Take the band gap of CdTeO3 to be about 3.9 eV. What is the band gap of Cd0.99Be0.01Te? It is 1.53 eV. The band gap in CdYb2S4 amounts to approximately 2.5 eV. What is the band gap of EuCdGeS4? It is around 2.5 eV. Eu(CdP)2 (E_g = 1.23 eV) is a semiconductor. Cd0.89Mn0.11Te exhibits a band gap of 1.75 eV.